KCdCO3F has a gap of 5.11 eV.

BiB2O4F exhibits a gap of about 4.43 eV.

How wide is the gap in Sn3PO5F? It's 3.62 eV.

How wide is the gap in AgF2? It's around 2.2 eV.